Laboratory data

In the laboratory, Li2UO4 (Pnma) shows a unit cell of a = 10.55 Å, b = 6.07 Å, c = 5.13 Å, 11.7 Å³ per atom.

According to lab measurements, Na5YC4O12 (P21/c) has a unit cell of 12.3 Å³ per atom.

According to lab measurements, MnSiN2 (Pna21) has a unit cell of a = 5.25 Å, b = 6.51 Å, c = 5.07 Å, 10.8 Å³ per atom.

In the laboratory, MoP4 (C2/c) shows a unit cell of a = 5.31 Å, b = 11.14 Å, c = 5.82 Å.

In the laboratory, Ho3Rh2In4 (P-6, powder) shows a unit cell of a = 7.8 Å, c = 3.74 Å.

According to lab measurements, TiB (Pnma, polycrystal) has a unit cell of a = 6.14 Å, b = 3.06 Å, c = 4.57 Å.

According to lab measurements, Mn3AgN0.88 (Pm-3m, 295 K) has a unit cell of a = 4.02 Å.

In the laboratory, Cu2ZnSn0.8Ge0.2Se4 (I-4) shows a unit cell of a = 5.67 Å, c = 11.29 Å.

According to lab measurements, Cs3UC5S5N5O2 (Pnma) has a unit cell of a = 13.63 Å, b = 13.25 Å, c = 11.56 Å, 24.8 Å³ per atom.

According to lab measurements, FeNiSi (Pnma, powder) has a unit cell of c = 7.15 Å.

In the laboratory, B12As2 (R-3m, powder, rhombohedral, alpha-boron related, hexagonal setting) shows a unit cell of a = 6.14 Å, c = 11.89 Å.

According to lab measurements, C16H10O4S10 (P-1, 110 K) has a unit cell of a = 8.12 Å, b = 9.28 Å, c = 14.75 Å.

According to lab measurements, Ti0.50Fe0.48V0.02 (Pm-3m, B2 (CsCl type)) has a unit cell of a = 2.99 Å.

In the laboratory, TbNiGe2 (Cmcm) shows a unit cell of a = 4.12 Å, b = 16.4 Å, c = 4.04 Å, 17.1 Å³ per atom.

According to lab measurements, Cs2Mo5P9O33 (P-1) has a unit cell of 14.6 Å³ per atom.

According to lab measurements, PrH6C3O9 (P21/c, 298 K) has a unit cell of 10.8 Å³ per atom.

In the laboratory, CeNi2Sn2 (I4/mmm) shows a unit cell of a = 4.44 Å, c = 10.14 Å, 20.0 Å³ per atom.

In the laboratory, AsPd3Pb2 (Cmc21) shows a unit cell of a = 11.86 Å, b = 6.86 Å, c = 5.81 Å, 19.7 Å³ per atom.

In the laboratory, RbLiS (P4/nmm) shows a unit cell of c = 7.25 Å.

According to lab measurements, Ca2AlPbF9 (P-1) has a unit cell of 13.3 Å³ per atom.

According to lab measurements, ScPd (Pm-3m) has a unit cell of a = 3.28 Å, 17.7 Å³ per atom.

According to lab measurements, YbAu3 (Pmmn) has a unit cell of a = 4.93 Å, b = 5.98 Å, c = 5.08 Å, 18.7 Å³ per atom.

In the laboratory, YbRe3O12 (P63/m) shows a unit cell of a = 10 Å, c = 6.07 Å, 16.4 Å³ per atom.

In the laboratory, SrSiN2 (P21/c, 150 K) shows a unit cell of 13.7 Å³ per atom.